Values from experiment

compound & method & unit cell \\
\hline
Bi1.34Sb0.66Te3 (R-3m) & experiment & a = 4.334 Å \\
GaHCl2 (C2/c, 143 K) & experiment & 22.85 Å³ per atom \\